CeCoSi is a metal, with no band gap.

Magnesium cobalt hydride (Mg2CoH5) is a semiconductor. Its band gap is 2.0 eV.

Ti4Co2O is a metal, with no band gap.

What is the band gap of MnFeCoGe? It has none, as it is a metal.

Cobalt has a band gap of 0 eV. It is a metal.

UCo2Zn20 is metallic, so its band gap is 0 eV.